The band gap is 1.2 eV for Ca2FeOsO6 and 3.32 eV for Ti0.99Sn0.01O2.